Ti is a metal (E_g = 0 eV). Ti(SnO2)2 exhibits a bandgap of approximately 1.5 eV. ThB is a metal (E_g = 0 eV). What is the bandgap of PtTh? It has none, as it is a metal.